Na2GeSe3's energy gap is 2.6 eV. HfGe is a metal, with no energy gap.